Values from experiment

[lab-measured] BeTe (F-43m): Volume decrease at the pressure-induced transition of BeTe from zinc blende to the NiAs structure; positive means the NiAs phase is smaller: value = 11.5 %
[lab-measured] Ni (Fm-3m, (110) face): Contraction of the spacing between the first and second atomic layers of Ni(110), as a percentage of the bulk spacing (positive means contracted; uncertainty 0.8): value = 8.4 %
[lab-measured] Si (Fd-3m, film): Rise in electron mobility of arsenic-implanted Si under the biaxial in-plane tension of a Si0.7Ge0.3 underlayer, relative to unstrained Si (positive = higher when strained; lower end of the reported range of about 20-30%; strain value not stated): value = 20 %
[lab-measured] AlAs (F-43m): Decrease in volume of AlAs on transforming from zinc blende to the NiAs structure, at 7 GPa (±1%; positive means the high-pressure phase is smaller): value = 17 %
[lab-measured] Co (Fm-3m, film): Approximate relative increase (positive = larger) in the orbital-to-spin ratio <Lz>/<Sz> of Co in Co/Rh (001) multilayers over the range of Rh layer thickness from 0 to 4 Å: value = 10 %
[lab-measured] MgF2 (P42/mnm): Decrease in volume per formula unit when MgF2 changes from rutile to the alpha-PbO2-type (Pbcn) phase, both at ambient conditions (positive: the Pbcn phase is smaller): value = 1.1 %
[lab-measured] Co (P63/mmc, surface, (10-10) face, hcp): expansion of second layer spacing d23 relative to bulk, termination A: value = 0.8 %
[lab-measured] KBr (Fm-3m): Volume decrease of KBr on going from rocksalt to CsCl type at the transition pressure, as a percentage of the rocksalt volume (positive means CsCl type is denser), from Bridgman's pressure-volume measurements: value = 10.5 %
[lab-measured] H4NF (P63mc, 295 K): Approximate drop in molar volume when wurtzite NH4F (phase I) transforms to phase II at 3.8 kbar and room temperature, as a percentage of the zero-pressure molar volume (positive means the volume shrinks): value = 28 %
[lab-measured] Ag2Se (P212121): Volume drop of Ag2Se at the pressure-induced transition from the insulating P212121 phase I to the metallic phase II (Pnma), at the transition pressure; positive means that phase II is denser: value = 2.4 %
[lab-measured] MoSe2 (P63/mmc, powder): Approximate decrease of the stacking-axis lattice constant c of 2H-MoSe2 between ambient pressure and about 60 GPa, as a percentage of its ambient value (positive means contraction): value = 15 %
[lab-measured] SnSe (Fm-3m, surface, (111) face, rock-salt): change of d34 relative to bulk layer spacing, Sn-terminated, best fit to LEED I-V: value = -4.1 %
[lab-measured] HfO2 (P21/c, powder): Volume drop when monoclinic HfO2 transforms to the first orthorhombic phase near 10 GPa at room temperature; positive means the high-pressure phase is smaller: value = 2.5 %
[lab-measured] BaRuO3 (P63/mmc, 6-layer polytype, powder): Share of the corner-sharing octahedral sites (2a) occupied by Ti in 6H BaRuO3 with nominally one third of the Ru replaced by Ti; a random distribution would give 33%, so Ti prefers this site: value = 51.2 %
[lab-measured] SrO (Fm-3m): Approximate relative volume change (V_B2 - V_B1)/V_B1 of SrO on going from rocksalt (B1) to the CsCl type (B2, Pm-3m) at the transition pressure of 36 GPa; negative means the CsCl type is denser: value = -13 %
[lab-measured] SrFe12O19 (P63/mmc, powder, 5 K): Decrease (positive = lower) in the saturation magnetization at 5 K of single-phase M-type SrO·nFe2O3 powder as Fe deficiency grows from n = 5.95 to n = 5.49 (Fe/Sr from 11.90 to 10.98); X-ray occupancies put the Fe vacancies on the 2a, 4f1 and 12k sites, most on 2a: value = 4.7 %
[lab-measured] GaSe (P-6m2, nanoindentation): Approximate relative increase in indentation hardness of epsilon-GaSe on doping with up to 0.04 mass% Ag, from 8 kgf/mm2 undoped to about 10.7 kgf/mm2 (positive means harder): value = 30 %
[lab-measured] ZrCoH3 (Cmcm, powder): Share of the deuterium atoms that sit on the minority 8e interstitial site in Ni-free ZrCoD3, the reference for the ZrCo1-xNixD3 series; it falls as Ni replaces Co: value = 3.8 %
[lab-measured] Si (Fd-3m, film): Amount (up to) by which the lattice contraction from substitutional carbon in Si1-yCy, y below 0.012, exceeds that given by Vegard's linear rule between Si (5.431 A) and diamond (3.567 A); positive means the lattice shrinks more than the linear rule predicts: value = 30 %
[lab-measured] Fe(SbS2)2 (Pnma): Shortening of the long Sb1-S1 contact across the Sb lone-pair space (3.524 A at ambient pressure) between 0 and 7.41 GPa hydrostatic pressure; positive means shorter: value = 10.24 %
[lab-measured] GaN (P63mc, film): Expansion of the Mn-N nearest-neighbour distance relative to the host lattice's cation-N distance, for Mn substituting Ga in wurtzite GaN below 1% Mn (positive = longer bond; uncertainty 0.5): value = 2.5 %
[lab-measured] CaF2 (Fm-3m, powder): Approximate excess volume of the fluorite solid solution with half of the Ca replaced by Ba (Ca0.5Ba0.5F2), relative to the composition-weighted mean of the CaF2 and BaF2 volumes; positive means expansion beyond that mean: value = 1.5 %
[lab-measured] Fe (Fm-3m, nanostructure): Contraction of the c axis (cubic to slightly tetragonal; positive means c shrinks) when fcc Fe orders antiferromagnetically on cooling through its Neel temperature: value = 0.32 %
[lab-measured] Nb3Sn (Pm-3n, polycrystal): Share of Ta dopant atoms that sit on the Sn site, the rest being on the Nb site, in Nb3Sn with 3.52 at.% Ta formed at 665 °C: value = 21 %